| Crystal | $E_g$ (eV) |
|---|---|
| Li2HgSnSe4 | 1.93 |
| CuBiSeCl2 | 1.33 |
| Cu2GeS1.8Se1.2 | 1.43 |
| AgAlGeSe4 | 2.02 |
| Ga2Se1.2Te1.8 | 1.3 |
| zinc monoselenide | 2.7 |
| copper tantalum selenide (Cu3TaSe4) | 2.35 |
| Cs2HgSn3Se8 | 1.96 |
| Sb2Se1.5Te1.5 | 0.09 |
| HfS0.4Se1.6 | 1.35 |